For TaAgSe₂O₇, E_g = 3.55 eV. With a band gap of 1.88 eV, Sr₂InO₃CuSe is a semiconductor. Take the band gap of BaGdCuSe₃ to be 1.96 eV. Pb0.88Ge0.12Se has a 0.28 eV band gap.